What is the band gap of Nb5OPt3? It has none, as it is a metal. Niobium-three-tin (Nb3Sn) is metallic, so its band gap is 0 eV.